Table 1. Energy gap of some solids
Material	E_g (eV)
CuAlBr₃Cl	4.39
Ag₃CuS₂	1.05
MnCuSb	0
LaCuOTe	2.31